Eg(YBa2Cu3O6) = 1.7 eV.

The valence and conduction bands of lanthanum manganese oxide are separated by 1.1 eV.

The conduction band of Sn3PO4F3 lies 4.31 eV above its valence band.

It takes about 4.76 eV to lift an electron across the band gap of Zn0.4Mg0.6WO4.

CaFeOS is characterized by a band gap of approximately 1.43 eV.

Another example is Sr2ZnCu2(SO)2, with a band gap of 2.7 eV.

The conduction band of CaCuO2 lies about 1.5 eV above its valence band.

Lead selenite is a wide-gap material with a band gap of about 3.17 eV.

It takes around 4.0 eV to lift an electron across the band gap of sodium tantalum oxide.

For Sr2CeIrO6, Eg = 0.3 eV.